For Ba3In2Cu2S2O5, the bandgap is around 1.77 eV.

Barium aluminate is an insulator. Its bandgap is 5.8 eV.